SrBi6P4O20 (P-1, 293 K) by measurement -> unit cell 13.59 Å³ per atom
Ba2WO3F4 (Cc) by measurement -> unit cell 15.59 Å³ per atom
Cu0.6Co0.2Zn0.2Fe2O4 (Fd-3m, powder, cubic spinel) by measurement -> unit cell a = 8.42 Å
CF5NOS (P-1) by measurement -> unit cell a = 5.097 Å, b = 9.525 Å, c = 10.472 Å
Li3Au (Fm-3m) by measurement -> unit cell a = 6.302 Å, 15.64 Å³ per atom
KClO3 (Pnma, 296 K) by measurement -> unit cell a = 13.368 Å, b = 5.582 Å, c = 4.65 Å, 17.35 Å³ per atom
LiNd2IrO6 (P21/c) by measurement -> unit cell a = 5.429 Å, b = 5.741 Å
Tb2Al6Si4Pt (R-3m, 293 K) by measurement -> unit cell a = 4.155 Å, c = 50.993 Å, 19.55 Å³ per atom
Bi1.15Sb0.79S3.06 (Pnma) by measurement -> unit cell a = 11.25 Å, b = 3.92 Å, c = 11.16 Å
SnMo6S8 (R-3) by measurement -> unit cell a = 9.206 Å, c = 11.364 Å, 18.54 Å³ per atom
Eu3B6Rh8 (Fmmm) by measurement -> unit cell a = 5.537 Å, b = 9.847 Å, c = 17.099 Å, 13.71 Å³ per atom
C6H15P2ON3 (P-3, 173 K) by measurement -> unit cell a = 7.27 Å, c = 10.952 Å, 9.28 Å³ per atom
H7C6O3F (P212121, 150 K) by measurement -> unit cell a = 7.218 Å, b = 8.768 Å, c = 9.5 Å, 8.84 Å³ per atom
C6H4O3NCl (P21/c, 293 K) by measurement -> unit cell 11.22 Å³ per atom
NbN (Fm-3m, powder) by measurement -> unit cell a = 4.389 Å
C9H9Br2CuN2 (C2/m, 293 K) by measurement -> unit cell 11.66 Å³ per atom
Y2O2S (P-3m1, powder) by measurement -> unit cell a = 3.784 Å
K3AgO2 (P212121) by measurement -> unit cell a = 12.3 Å, b = 12.3 Å, c = 13.48 Å, 21.24 Å³ per atom
Pb2SO5 (C2/m) by measurement -> unit cell 15.39 Å³ per atom
Ho3BWO9 (P63, powder, hexagonal, 300 K) by measurement -> unit cell a = 8.48 Å, c = 5.306 Å
FePt3 (Pm-3m) by measurement -> unit cell a = 3.864 Å, 14.42 Å³ per atom
C48H20Cl4 (P-1, 200 K) by measurement -> unit cell a = 4.074 Å, b = 14.151 Å, c = 14.771 Å
HfO2 (P21/c) by measurement -> unit cell 11.53 Å³ per atom
HgCN5H2Cl (P21, 296 K) by measurement -> unit cell 12.55 Å³ per atom